Table 1. Band gap of some solids
Material	$E_g$ (eV)
TaSb2	0
TbO2	2.0